TlBr (Pm-3m, give or take 0.005, for the indirect exciton, by optical absorption, on a purified sample) | measured | exciton binding 0.023 eV